Values from experiment

- Nd3Ni1.34Sn7 (Cmmm, 295 K): unit cell (lab-measured) a = 4.519 Å, b = 27.091 Å, c = 4.541 Å
- Gd0.5Y0.5PtMg (P-62m): unit cell (lab-measured) a = 7.345 Å, c = 4.087 Å
- C9H10AgN4 (P-1, 273 K): unit cell (lab-measured) 10.81 Å³ per atom
- K0.95Ni2Se2 (I4/mmm, 300 K): unit cell (lab-measured) a = 3.906 Å, c = 13.428 Å
- YAgTe2 (P-421m): unit cell (lab-measured) a = 7.14 Å
- V4Fe2O13 (P21/c, 153 K): unit cell (lab-measured) 14.63 Å³ per atom
- Zn2P3S9 (C2/m): unit cell (lab-measured) 22.62 Å³ per atom
- LiMnAs (P4/nmm, powder, 10 K): unit cell (lab-measured) a = 4.262 Å
- BaCuSi4O10 (P4/ncc): unit cell (lab-measured) a = 7.442 Å, c = 16.133 Å, 13.96 Å³ per atom
- La3Al11 (Immm): unit cell (lab-measured) c = 13.142 Å
- Zn2AsHO5 (P-1): unit cell (lab-measured) a = 5.638 Å, b = 5.827 Å, c = 6.692 Å
- C6H4ClN (P21/c, 100 K): unit cell (lab-measured) 11.29 Å³ per atom
- Rb2C2O4 (P21/c): unit cell (lab-measured) a = 6.328 Å, b = 10.455 Å, c = 8.217 Å
- C8H7S (P-1, 173 K): unit cell (lab-measured) 10.03 Å³ per atom
- YTiCo11 (I4/mmm): unit cell (lab-measured) a = 8.367 Å, c = 4.712 Å
- K3Fe3P4H2O17 (Pnna, 293 K): unit cell (lab-measured) a = 10.717 Å, b = 20.823 Å, c = 6.53 Å, 12.56 Å³ per atom